What is the band gap of LaI2? It has none, as it is a metal.

For CsIO3, the band gap is about 4.2 eV.

BiBr0.5I0.5's band gap is 0.1 eV.

KI possesses a band gap of about 6.2 eV.